The accepted value for the forbidden gap of SrTiN2 is 1.63 eV.

KTiAsO5 is characterized by a forbidden gap of about 3.29 eV.

Ti0.997V0.003O2 is a wide-gap material whose forbidden gap is 3.16 eV.

What is the forbidden gap of titanium? It has none, as it is a metal.